The bandgap is 3.37 eV for MgTi₂(PO₅)₂, 2.6 eV for YFeO₃, 2.86 eV for Bi₁₂SnO₂₀, 3.0 eV for AgNb0.35Ta0.65O3, 3.3 eV for Sr0.95Ti0.995Cu0.005O3 and 1.0 eV for PrMnO₃.